TlCl
Band gap: 3.2 eV

CuCl
Band gap: 3.4 eV

Cs2SnCl5.11Br0.89
Band gap: 4.42 eV

CrCl3
Band gap: 3.0 eV

CuAlBrCl3
Band gap: 4.39 eV

SnCl2
Band gap: 3.9 eV

CsTl0.84Cl3
Band gap: 2.5 eV

La3Se4Cl
Band gap: 1.75 eV

CuTe2Cl
Band gap: 1.2 eV

Sr3Fe2Cl2O5
Band gap: 2.2 eV